Experimental results

[measured] C12H10Br2CdN2 (P-1, 295 K): unit cell = 11.89 Å³ per atom